The forbidden gap of dichromium nitride is 0 eV, as it is metallic. What is the forbidden gap of IrCr₃? It has none, as it is a metal. Take the forbidden gap of gadolinium orthochromite to be around 3.21 eV. Cr₅B₃ is metallic, so its forbidden gap is 0 eV. Another example is chromium(III) chloride, with a forbidden gap of about 3.0 eV. E_g(CrPS₄ (C2)) = 2.0 eV.